Zr3N4 (I-43d)
Energy gap: 1.6 eV

BeGeN2
Energy gap: 4.9 eV